Experimental results

## Na2SeO4 (Fddd)
Measured results
unit cell: a = 6.1 Å, b = 10.16 Å, c = 12.59 Å, 13.9 Å³ per atom

## H5C5BrNCl (Pca21, 297 K)
Measured results
unit cell: a = 14.27 Å, b = 4.44 Å, c = 10.58 Å, 12.9 Å³ per atom

## Ho2Ru2O7 (Fd-3m)
Measured results
unit cell: a = 10.14 Å, 11.9 Å³ per atom

## Tb10RuAl3 (P63/mmc)
Measured results
unit cell: a = 9.5 Å, c = 9.57 Å

## LaNb2CuBrO7 (P4/mmm, powder)
Measured results
unit cell: a = 3.9 Å, c = 11.71 Å

## LiEu4(BN2)3 (Im-3m)
Measured results
unit cell: a = 7.42 Å

## HoVO3 (Pnma)
Measured results
unit cell: c = 5.29 Å

## V2TeH12C3N2O8 (P21/c, 293 K)
Measured results
unit cell: 9.9 Å³ per atom

## Li4H10C8O13 (C2221, 120 K)
Measured results
unit cell: a = 5.56 Å, b = 9.3 Å, c = 24.99 Å, 9.2 Å³ per atom

## Ba2ZnReO6 (Fm-3m, powder, 90 K)
Measured results
unit cell: a = 8.09 Å

## NbRu (P4/mmm)
Measured results
unit cell: a = 3 Å, c = 3.38 Å, 15.2 Å³ per atom

## Na2RuO4 (P21/c)
Measured results
unit cell: 12.8 Å³ per atom

## Ti0.26Hf0.37Zr0.37NiSn (F-43m, half-Heusler)
Measured results
unit cell: a = 6.04 Å

## TbCrO3 (Pnma, powder)
Measured results
unit cell: a = 5.52 Å, b = 7.58 Å, c = 5.29 Å

## LaFeAsO (P4/nmm, tetragonal ZrCuSiAs-type)
Measured results
unit cell: a = 4.04 Å, c = 8.74 Å

## SnH6C2SOF2 (P-1, 100 K)
Measured results
unit cell: 11.9 Å³ per atom

## C17H20N2O (P1, 123 K)
Measured results
unit cell: 9.0 Å³ per atom

## C7H4NO4 (P-1, 296 K)
Measured results
unit cell: 10.3 Å³ per atom

## Si0.2Ge0.8 (Fd-3m)
Measured results
unit cell: a = 5.61 Å

## Ca2CdP2 (Cmc21)
Measured results
unit cell: a = 4.21 Å, b = 16.12 Å, c = 7.06 Å

## SrC2H12N8O5 (Pnnm)
Measured results
unit cell: a = 11.31 Å, b = 13.88 Å, c = 7.12 Å

## CH2O2N (P-1, 100 K)
Measured results
unit cell: 9.9 Å³ per atom

## Y0.62La0.38 (P63/mmc)
Measured results
unit cell: a = 3.69 Å, c = 5.86 Å

## BaC6O6N2H5 (P21/c, 298 K)
Measured results
unit cell: 10.7 Å³ per atom